CsNdNb₂O₇ is characterized by a band gap of 3.64 eV.

Niobium nitride (NbN) is a metallic conductor, and has no band gap.